| Crystal | E_g (eV) |
|---|---|
| HgI2 (tetragonal) | 2.13 |
| Hg2GeTe4 | 0.4 |
| Cs2Hg3S4 | 2.81 |
| HgS | 2.0 |